Some typical values of the band gap are 3.9 eV for La₄Ti₃O₁₂ and 0 eV for TiRh.